Experimental results

TaNO (P21/c, powder, optical) was studied experimentally, and its band gap equals 2.25 eV.

CuInS2 (I-42d, film, chalcopyrite, external quantum efficiency derivative) was studied experimentally, and its band gap equals 1.51 eV.

SrCrO4 (P21/c, monazite-type, optical absorption) was studied experimentally, and its band gap equals 2.45 eV.

BN (F-43m, zinc blende, soft x-ray emission spectroscopy) was studied experimentally, and its band gap equals 6.2 eV.

As measured, Sb4O5Cl2 (P21/c, powder, monoclinic, UV-vis diffuse reflectance) is found to have a band gap of 3.37 eV.

BaZrS3 (Pnma, ceramic, distorted perovskite, optical measurement) was studied experimentally, and its band gap equals 1.85 eV.

Ca3Si0.5Ge0.5O (Imma, diffuse reflectance) was studied experimentally, and its band gap equals 0.84 eV.

As measured, MoSe2 (P63/mmc, monolayer, single-layer 1H, scanning tunnelling spectroscopy, 77 K) is found to have a band gap of 2.0 eV.

BiCoO3 (P4mm, powder, tetragonal perovskite, soft X-ray emission and absorption) was studied experimentally, and its band gap equals 1.7 eV.

As measured, ScV0.6P0.4O4 (I41/amd, diffuse reflectance, 295 K) is found to have a band gap of 3.2 eV.

As measured, CuGaSe2 (I-42d, optical absorption) is found to have a band gap of 1.65 eV.

As measured, TaCuS3 (Pnma, film, optical absorption edge from transmittance and reflectance) is found to have a band gap of 1.0 eV.

As measured, Cu2GeS1.8Se1.2 (Imm2, quantum-efficiency edge, 295 K) is found to have a band gap of 1.43 eV.

As measured, BaBiSe3 (P212121, powder, orthorhombic BaBiSe3 type, diffuse reflectance, 300 K) is found to have a band gap of 0.9 eV.

Cu3SbSe4 (I-42m) was studied experimentally, and its band gap equals 0.31 eV.

CaCuP (P63/mmc, film, hexagonal, planar Cu-P sheets, optical transmission and reflection) was studied experimentally, and its band gap equals 0.9 eV.